LiCdP is known to have a band gap of about 1.3 eV.

Another example is Ga0.51In0.49P, with a band gap of approximately 1.9 eV.

MgTi₂(PO₅)₂ is characterized by a band gap of 3.37 eV.

Cu₃PSe₄ is a semiconductor. Its band gap is approximately 1.35 eV.

BaOs₄P₁₂ is a metal (Eg = 0 eV).

TaP is metallic, so its band gap is 0 eV.

Te₂P₂O₉ is a wide-gap material with a band gap of about 4.3 eV.

Ca₂P₂O₇ is an insulator with a band gap of approximately 8.3 eV.

C₂₂H₁₈NPCuI has a 2.3 eV band gap.

GaP0.2As0.8 is known to have a band gap of about 1.65 eV.